Another example is NH4Be2BO3F2, with a band gap of around 8.12 eV.

InN is a semiconductor with a band gap of about 0.7 eV.

How wide is the band gap in Zn0.9Ga0.1N0.1O0.9? It's 2.82 eV.

Cr2N has a band gap of 0 eV. It is a metal.

The conduction band of Zn2NBr lies approximately 3.28 eV above its valence band.

Li2SrMn2N2 has a band gap of 0 eV. It is a metal.